Reported measurements

Experiments find that TiFeSn (F-43m) has a unit cell of a = 6.33 Å, 21.1 Å³ per atom.
Experiments find that Lu2CuTe2S2O14 (P-1, 298 K) has a unit cell of 14.0 Å³ per atom.
Experiment gives CaP2Ir2 (P3221) a unit cell of a = 6.61 Å, c = 7.03 Å, 17.7 Å³ per atom.
Experiments find that CuP2 (P21/c) has a unit cell of 16.1 Å³ per atom.
Experiment gives LiCdP (F-43m) a unit cell of a = 6.09 Å.
Experiment gives Rb2MnSO4F3 (P21/c) a unit cell of 16.1 Å³ per atom.
Experiments find that Al3Sc0.91Y0.09 (Pm-3m) has a unit cell of a = 4.11 Å.
Experiment gives Ba2MgH6 (P-3m1, powder) a unit cell of a = 5.73 Å, c = 4.51 Å.
Experiment gives RbC6Br4O2 (P212121, 100 K) a unit cell of a = 4.33 Å, b = 13.58 Å, c = 17.4 Å, 19.7 Å³ per atom.
Experiments find that CsGdCdSe3 (Cmcm, 153 K) has a unit cell of a = 4.28 Å, b = 15.83 Å, c = 11.15 Å, 31.5 Å³ per atom.
Experiment gives CsC2O4NH6S2 (P21/c) a unit cell of 13.0 Å³ per atom.
Experiment gives TiFe2O4 (Fd-3m) a unit cell of a = 8.54 Å, 11.1 Å³ per atom.
Experiments find that Cu3V2O8 (P-1, powder, triclinic) has a unit cell of a = 5.18 Å, b = 5.35 Å, c = 6.51 Å.
Experiments find that La2Al2I (P63/mmc) has a unit cell of a = 4.37 Å, c = 17.61 Å, 29.1 Å³ per atom.
Experiments find that FeSi (P213, powder, cubic B20, 300 K) has a unit cell of a = 4.48 Å.
Experiments find that NaCuHfS3 (Pnma, 173 K) has a unit cell of c = 9.87 Å.
Experiments find that CuPH6NO5 (Pmn21) has a unit cell of a = 5.68 Å, b = 8.69 Å, c = 4.76 Å, 8.4 Å³ per atom.
Experiments find that BiTe0.43S0.56Se0.01 (P-3m1) has a unit cell of a = 4.25 Å, c = 23.07 Å.
Experiments find that RbUCrO6 (P21/c, 293 K) has a unit cell of 16.0 Å³ per atom.
Experiments find that Ca3Al2N4 (P212121, 293 K) has a unit cell of a = 5.83 Å, b = 10.69 Å, c = 15.85 Å, 13.7 Å³ per atom.
Experiment gives CaNi3 (R-3m, trigonal PuNi3 type) a unit cell of a = 5.04 Å, c = 24.44 Å.
Experiment gives GdNiAl4 (Cmcm, 293 K) a unit cell of a = 4.09 Å, b = 15.52 Å, c = 6.61 Å.
Experiments find that LiFeW2O8 (C2/c) has a unit cell of 10.8 Å³ per atom.
Experiments find that KRuF6 (R-3, powder) has a unit cell of a = 7.46 Å.